Reported measurements

composition, source, unit cell
AgPt3 (Pm-3m), lab-measured, "a = 3.9 Å, 14.83 Å³ per atom"